For Os4Al13, the energy gap is zero. Ba2V2O7 possesses an energy gap of 3.09 eV. Another example is SrLa2Ti3O10, with an energy gap of 3.14 eV. Ta2O5 has an energy gap of 4.0 eV. RbLaTa2O7 is known to have an energy gap of 3.88 eV. The accepted value for the energy gap of Pb3O4 is 2.14 eV.